Take the band gap of Rb1.56Ni0.78Ti7.22O16 to be 2.45 eV. For Rb3Bi2Br9, Eg = 2.62 eV. With a band gap of about 3.78 eV, Rb2ZrCl4Br2 is a wide-gap material. Rb7Sb3Cl16 exhibits a band gap of about 3.27 eV. Rb2Ba(MoO4)2 has a band gap of around 4.4 eV. The band gap of RbSnAsS5 is 2.07 eV. Consider Rb3Sb, which has a band gap of about 1.0 eV. The band gap in Rb3Sb2Br9 amounts to approximately 2.48 eV. RbWTaO6 and RbIO3 have band gaps of 3.8 and 4.0 eV, respectively.